RbPbCO3F
Band gap: 4.1 eV

Rb0.25WO3
Band gap: 0 eV

rubidium hexaiodoplatinate(IV)
Band gap: 1.33 eV

rubidium antimonide
Band gap: 1.0 eV

RbCdCO3F
Band gap: 5.35 eV

Re24Sc5
Band gap: 0 eV